Zn3Pb3TeP2O14 has a wider bandgap (4.9 eV) than Ca2ZnN2 (1.6 eV).

Li0.1Zn0.9Ge1.1Ga0.9N3 is characterized by a bandgap of around 3.1 eV.

It takes 3.72 eV to lift an electron across the bandgap of Li0.9Zn0.1Ge1.9Ga0.1N3.

ZnCe6Si2S14 possesses a bandgap of 1.8 eV.

With a bandgap of 2.12 eV, CsZnAgS2 is a semiconductor.

Gd2TiZnO6 is a wide-gap material. Its bandgap is 3.8 eV.

ZnTe has a 2.26 eV bandgap.

FeZnMo3O8's bandgap is 1.2 eV.

The bandgap in Li0.95Zn0.05Ge1.95Ga0.05N3 amounts to 3.81 eV.